Another example is Ba2YInSe5, with an energy gap of 2.31 eV.

Ba3Y4O9 possesses an energy gap of approximately 5.59 eV.

YMn2O5 is a semiconductor. Its energy gap is around 1.21 eV.

Yttrium iridate exhibits an energy gap of approximately 0.4 eV.